SFMO (Sr2FeMoO6) is a metallic conductor, and has no band gap. HoFe0.5Cr0.5O3 ($E_g$ = 1.94 eV) is a semiconductor. Potassium trivanadate (KV3O8) ($E_g$ = 1.91 eV) is a semiconductor. Going from EuC4O4 to nickel(II) oxide (NiO), the band gap rises from 2.64 eV to 3.85 eV. For Lu0.5Yb0.5VO4, the band gap is 3.66 eV.